| Material | E_g (eV) |
|---|---|
| chromium diboride | 0 |
| CeRh3B2 | 0 |
| Nb3B4 | 0 |
| Ba5(BO3)3F | 5.3 |